What is the band gap of CeCu2Si2? It has none, as it is a metal. CeCoSi3 is metallic, so its band gap is 0 eV. For CeMg3, the band gap is zero. For CePt2Sn2, the band gap is zero. Ce2Ge5Rh3 has no band gap: it is a metal. CeAl2Ga2 is a metal, with no band gap.